- ErSnRh (P-62m): unit cell (measured) a = 7.533 Å, c = 3.722 Å, 20.32 Å³ per atom
- DyB2C2 (P4/mbm): unit cell (measured) a = 5.344 Å, c = 3.557 Å, 10.16 Å³ per atom
- YNiIn0.77Al0.23 (P-62m): unit cell (measured) a = 7.389 Å
- LaAlGe (I41md): unit cell (measured) a = 4.336 Å, c = 14.828 Å, 23.23 Å³ per atom
- C10H4S (P21/c, 173 K): unit cell (measured) 10.75 Å³ per atom
- Pu5Si3 (I4/mcm): unit cell (measured) a = 11.407 Å, c = 5.444 Å
- C12H12CuN10O6 (P-1, 173 K): unit cell (measured) 10.34 Å³ per atom
- HfNCl (R-3m, powder, beta (SmSI-type), hexagonal setting): unit cell (measured) a = 3.58 Å, c = 27.71 Å